Some typical values of the band gap are 1.1 eV for CuSbSe2, 1.4 eV for RhSeCl, 1.36 eV for GeS0.46Se0.54, 2.18 eV for Li2BaSnSe4, 0 eV for AgMo6Se8 and 0.6 eV for AuSe.